BaLa4Ti4O15 has a band gap of around 3.85 eV.

Ba3Ir4Ge16 is metallic, so its band gap is 0 eV.